[measured] CeMg2Ag (Fm-3m): unit cell = a = 7.29 Å, 24.3 Å³ per atom
[measured] Np3Se4 (I-43d): unit cell = a = 8.83 Å, 24.6 Å³ per atom
[measured] C8H16CuIS4 (I4, 150 K): unit cell = a = 8.9 Å, c = 8.33 Å, 11.0 Å³ per atom
[measured] EuCu4As2 (R-3m): unit cell = a = 4.18 Å, c = 23.15 Å, 16.7 Å³ per atom
[measured] Ba6Dy2Ti4O17 (P63/mmc, powder, 12-layer hexagonal perovskite, 300 K): unit cell = a = 5.95 Å
[measured] Fe0.5Co0.5Ga3 (P42/mnm): unit cell = a = 6.26 Å, c = 6.5 Å
[measured] H5C3N2Cl (P21/c, 100 K): unit cell = 11.2 Å³ per atom
[measured] CsPb2Cl1.77Br3.23 (I4/mcm): unit cell = a = 8.36 Å, c = 15.14 Å
[measured] YAgTe2 (P-421m): unit cell = c = 4.59 Å
[measured] Sm2NiAl4Ge2 (I4/mmm, polycrystal): unit cell = a = 4.17 Å
[measured] YH1.9 (Fm-3m, film): unit cell = a = 5.21 Å
[measured] Mn5Si0.3P0.7B2 (I4/mcm, 295 K): unit cell = a = 5.56 Å, c = 10.46 Å
[measured] GdNi5 (P6/mmm): unit cell = a = 4.91 Å, c = 3.96 Å, 13.8 Å³ per atom
[measured] Sr4Al6SO12 (I-43m, powder): unit cell = a = 9.26 Å
[measured] ZrCl (R-3m, powder): unit cell = c = 26.69 Å
[measured] TbPS4 (I41/acd): unit cell = a = 10.7 Å, c = 19.05 Å, 22.7 Å³ per atom